Ga2S3 is a semiconductor whose gap is 2.84 eV.

LiGaS2 has a wider gap (4.15 eV) than BS (3.1 eV).

Consider Tl3SbS3, which has a gap of around 1.8 eV.

The conduction band of SnS1.88Se0.12 lies about 2.01 eV above its valence band.

Take the gap of K3Ta2AsS11 to be about 2.21 eV.

ZnAl2S4 is a wide-gap material whose gap is around 3.42 eV.

Sr2SnS5 is a semiconductor. Its gap is around 2.38 eV.

The valence and conduction bands of SbSBr are separated by about 2.22 eV.

Consider Lu2S3, which has a gap of 3.18 eV.